Values from experiment

## Zn (P63/mmc): Volume change of the zinc crystal per Zn self-interstitial (dumbbell), assuming a vacancy relaxation of -0.6 atomic volumes; positive means expansion
Measured results
value: 3.6 atomic volumes

## Zr (P63/mmc): Relaxation volume of one vacancy in hcp Zr, as a fraction of the atomic volume (negative means the lattice contracts around the vacancy)
Measured results
value: -0.1 atomic volumes